| Material | Band gap (eV) |
|---|---|
| Cs2HgGe3S8 | 3.27 |
| HfSiS | 0 |
| Na8Pb2(Ge2S6)2 | 2.43 |
| BaSr2Sc2Cu2S2O5 | 3.21 |
| RuAsS | 1.2 |
| Cu6PS5Br | 2.2 |
| Cu2S (chalcocite) | 1.2 |
| BaSnS2 | 2.4 |
| MnS2 | 2.0 |
| Pb5S2I6 | 1.8 |